K7TaAs4 is a semiconductor with a forbidden gap of approximately 1.8 eV. With a forbidden gap of 1.8 eV, Hg2Ta2O7 is a semiconductor.